| Material | Gap (eV) |
|---|---|
| LiInTe₂ | 1.5 |
| La₂TeO₆ | 4.3 |